CsUVO6 (P21/c) | measured | unit cell 17.35 Å³ per atom
MnS (Fm-3m, powder) | measured | unit cell a = 5.222 Å
Fe4Pt (Im-3m) | measured | unit cell a = 2.95 Å
Cr3GeN (P-421m) | measured | unit cell a = 5.375 Å, c = 4.012 Å
SmLiGe2 (Pnma, 200 K) | measured | unit cell b = 3.901 Å
Ba0.892Eu0.1Ti1.01O2.89 (Pm-3m) | measured | unit cell a = 3.997 Å
Mg2GeO4 (Fd-3m) | measured | unit cell a = 8.246 Å, 10.01 Å³ per atom
FeSb2 (Pnnm, marcasite) | measured | unit cell a = 5.82 Å, b = 6.52 Å, c = 3.19 Å